| Material | Band gap (eV) |
|---|---|
| sodium bromate (NaBrO₃) | 4.85 |
| Cs₂InAgBr₆ | 2.36 |